Experimental results

LaVO4 (P21/c, powder): Highest Ce fraction x at which La1-xCexVO4 was found to stay single-phase monoclinic (monazite), by powder X-ray diffraction; monoclinic and tetragonal phases coexist for 0.2 < x < 0.5, and it is tetragonal from x = 0.5 | experimental | value 0.2 Ce fraction x of La sites